Ca₂Os₂O₇ ($E_g$ = 0.24 eV) is a narrow-gap material.

Tm(IO₃)₃ exhibits a bandgap of around 4.1 eV.

Ti0.77Ge0.23O2 exhibits a bandgap of about 3.03 eV.

It takes 2.94 eV to lift an electron across the bandgap of Ba₂In₂O₅.

ScCuCa0.03O2 exhibits a bandgap of 3.9 eV.

For ZnBi₁₂O₂₀, the bandgap is 2.69 eV.

For Ba₃(VO₄)₂, the bandgap is about 3.8 eV.

The bandgap in C₄H₄N₆O₅ amounts to about 2.45 eV.

For Sr₂ZnCu₂(SO)₂, the bandgap is 2.7 eV.

Si₂Al₄O₄N₄'s bandgap is around 5.0 eV.